Band gap
- In3As1.989P1.011: 0.7 eV
- KFe₂As₂: 0 eV
- tetraarsenic tetrasulfide (As₄S₄): 2.5 eV
- PrFe₄As₁₂: 0 eV
- Th₃As₄: 0.43 eV
- NaSnAsS₄: 2.17 eV